| Crystal | Eg (eV) |
|---|---|
| Cs2NaScI6 | 3.1 |
| Na3BiO4 | 2.61 |
| Na2ZnSn2S6 | 2.71 |
| NaCu5S3 | 0.49 |